Pb0.97Ge0.03Se
Gap: 0.25 eV

LaSe
Gap: 0 eV

TaSSe
Gap: 0 eV

Cu2I2Se6
Gap: 1.95 eV

La2Mn2Se2O3
Gap: 1.38 eV

Cu2ZnGeSe4
Gap: 1.63 eV